The conduction band of CrO3 lies 2.0 eV above its valence band. CoNb4Si is a metallic conductor, and has no forbidden gap.